{"formula": "TePb (Fm-3m): Approximate top of the miscibility gap (consolute temperature) of rock-salt PbTe1-xSex: below it the solid solution unmixes into Te-rich and Se-rich phases, above it PbTe and PbSe mix in all proportions", "source": "experimental", "value [degrees C]": 350}
{"formula": "BaTiO3 (R3m): Rhombohedral-to-orthorhombic ferroelectric transition temperature on heating of undoped BaTiO3, the reference for a series with Sn on the Ti site", "source": "experimental", "value [degrees C]": -64}
{"formula": "FeNi3 (Pm-3m): Atomic order-disorder temperature (L1_2 to disordered fcc) of Ni3Fe with half of the Fe replaced by Mn, Ni3Fe0.5Mn0.5; the same table gives 530 degrees C for Mn-free Ni3Fe (75% Ni), from a different study", "source": "experimental", "value [degrees C]": 600}
{"formula": "Ag (P63/mmc, 4-layer polytype, film): Onset temperature of the irreversible, exothermic, first-order transformation of 4H hexagonal silver into fcc (3C) silver on heating at 2 K/min; a kinetic onset, not an equilibrium transition temperature", "source": "experimental", "value [degrees C]": 155.6}